compound, source, exciton binding [eV]
"GaTe (C2/m, roughly, extrapolated from 10 K, by photoreflectance, on a single crystal)", measured, 0.018
"GaCuSe2 (I-42d, with the static permittivity taken from the literature, at 4.2 K, from the exciton's diamagnetic shift, on a single crystal)", measured, 0.013
"TlBr (Pm-3m, give or take 0.005, for the indirect exciton, by optical absorption, on a purified sample)", measured, 0.023